composition	elastic constant C22 (experimental) [GPa]
ZrO2 (P21/c)	408
Gd2SiO5 (P21/c)	150